{"formula": "AlNi (Pm-3m, 1073 K): Equilibrium solubility limit of Sn in B2 NiAl at 800 °C, as a percentage of all atoms (a phase-boundary composition, not an energy; the site Sn takes is not stated)", "source": "experimental", "value [at.% Sn]": 3.1}